TbO2
Band gap: 2.0 eV

TbTaO4
Band gap: 4.0 eV

Tb4GaSbS9
Band gap: 2.44 eV

Tb2Al3Si2
Band gap: 0 eV